Sr₂TiO₃F₂ exhibits a forbidden gap of about 3.36 eV. How wide is the forbidden gap in TiS₃? It's 1.07 eV. With a forbidden gap of 2.7 eV, CeTi₂O₆ is a semiconductor. The accepted value for the forbidden gap of YTiO₃ is approximately 1.0 eV.